BaTaO2N is known to have a gap of around 1.8 eV.

LiNb0.75Ta0.25O3 possesses a gap of around 4.1 eV.

What is the gap of SbTa3? It has none, as it is a metal.

CaTa2O6 (Eg = 4.0 eV) is a wide-gap material.

CaTaO2N exhibits a gap of 2.4 eV.

With a gap of around 4.1 eV, TaO2F is a wide-gap material.

What is the gap of TaIrSn? It is around 2.4 eV.

The valence and conduction bands of LiTa3(Bi2O7)2 are separated by 3.5 eV.

The gap of TaS3 is 0.14 eV.

With a gap of around 2.7 eV, BiTaO4 is a semiconductor.